| Crystal | $E_g$ (eV) |
|---|---|
| Ti75Nb25 | 0 |
| Nb2SnO6 | 2.3 |
| Cu3NbS3.2Se0.8 | 2.43 |
| NbSi2 | 0 |